The bandgap is 1.6 eV for Ca2ZnN2, 10.5 eV for calcium dichloride, 0.17 eV for CaAs3, 2.32 eV for Ca2SnS4, 0.46 eV for dicalcium plumbide (Ca2Pb) and 3.36 eV for CBTi (CaBi4Ti4O15).